Band gap
- Cs2Ga2Se5: 2.08 eV
- Cd2GaAgS4: 2.28 eV
- gallium fluoride (GaF3): 9.8 eV
- GaNb4Se8: 0.12 eV